Values from experiment

compound	unit cell (measured)
TmMn2Ge2 (I4/mmm, polycrystal, 300 K)	a = 3.954 Å, c = 10.823 Å